Experimental results

formula, source, unit cell
"C3H5O3N9 (P21/c, 153 K)", experimental, 10.45 Å³ per atom
MnGe2Pd3 (Pnma), experimental, "a = 6.91 Å, b = 3.146 Å, c = 16.504 Å"